CsHgBr3 (Eg = 3.0 eV) is a semiconductor.

Tl2Hg3S4 (Eg = 2.05 eV) is a semiconductor.

What is the forbidden gap of In0.8Ga1.2HgSe4? It is about 1.89 eV.

HgEuSnS4 has a forbidden gap of around 2.14 eV.